Table 4. Band gap of some solids
Material	$E_g$ (eV)
Cu₇GeSe₅I	1.37
Cu₃YTe₃	0.72
CuSe₃Br	2.0
BaCu2Ge0.3Sn0.7Se4	1.57
Ba₂Cd₂Cu₂S₅	2.21
ScCuCa0.03O2	3.9
LaCuOTe	2.31
KCuCe₂S₆	1.8
CuIn2Se3.5	1.22
Cu₂MnAl	0